Table 1. Band-gap energy of some solids
Material	$E_g$ (eV)
Ag0.5In0.5ZnS2	1.95
CeInPt4	0
InGaS3	2.73
ZnIn2Se4	1.82
SmInO3	4.12
Hg3In2Te6	0.72
CuIn5Se8	1.32
Cd(InTe2)2	1.15
Ga0.5In0.5As	0.72
Ba2In2Si3O10S	4.64